Band gap
- CuTeBr: 1.4 eV
- Tl2Hg3Te4: 0.9 eV